Bandgap
- NiS: 0.15 eV
- NbNi2Ga: 0 eV
- NiTi: 0 eV
- NiSbS: 0 eV
- Mo2NiB2: 0 eV
- Mg2NiH4: 1.68 eV
- LaNi2: 0 eV
- Ni3Al: 0 eV
- CeNi9Si4: 0 eV
- NpBe13: 0 eV